CuC32N8Cl16 (C2/m, 295 K) by measurement -> unit cell 14.98 Å³ per atom
ScH15C6N3Cl3 (P21/m, 150 K) by measurement -> unit cell 11.37 Å³ per atom
SbH16C5N2Cl5 (P21/c, 293 K) by measurement -> unit cell 12.13 Å³ per atom
LiLuF4 (I41/a, nanostructure) by measurement -> unit cell a = 5.119 Å, c = 10.541 Å
K3Cu5O4 (P21/c) by measurement -> unit cell 19.41 Å³ per atom
Zn4B6SO12 (I-43m, 160 K) by measurement -> unit cell a = 7.635 Å, 9.68 Å³ per atom
Ca2Te3O8 (Cmcm, orthorhombic, Pb2Te3O8 type, 297 K) by measurement -> unit cell a = 18.737 Å, b = 6.84 Å, c = 18.565 Å
KTa5O13 (Pbcm) by measurement -> unit cell a = 5.653 Å, b = 10.708 Å, c = 16.799 Å, 13.38 Å³ per atom
CF (I41/a, 125 K) by measurement -> unit cell a = 8.623 Å, c = 21.73 Å, 12.62 Å³ per atom
In0.832Sn0.196Pd2.972 (I4/mmm) by measurement -> unit cell a = 4.104 Å, c = 7.46 Å
NdCoAsO (P4/nmm, polycrystal) by measurement -> unit cell a = 3.965 Å, c = 8.277 Å
Ba3BiCl3O3 (Pnma) by measurement -> unit cell a = 7.049 Å, b = 11.994 Å, c = 12.089 Å, 25.55 Å³ per atom